NaSb
Energy gap: 0.82 eV

Sb1.97Cr0.03Te3
Energy gap: 0.17 eV

TmNiSb
Energy gap: 0.26 eV

Mg3Sb1.4Bi0.6
Energy gap: 0.27 eV

BaRu4Sb12
Energy gap: 0 eV

Ba3SnSb2Se8
Energy gap: 0.97 eV